copper(I) ferrite
Gap: 1.5 eV

YBa2Cu3O6
Gap: 1.7 eV

UCu5
Gap: 0 eV

NbCu3Se4
Gap: 2.14 eV

Cu3AsS3
Gap: 1.0 eV

Cu2Ga2.4ZnS5.6
Gap: 2.3 eV

ScCu
Gap: 0 eV

cupric selenite
Gap: 3.9 eV

SrLaCuS3
Gap: 1.86 eV

LaCuSb2
Gap: 0 eV